| Material | Band gap (eV) |
|---|---|
| CeAlPd | 0 |
| CaMg2AlN3 | 3.54 |
| MnAlGe | 0 |
| AgAlS2 | 3.13 |
| Al2La | 0 |
| CuAlSe2 | 2.67 |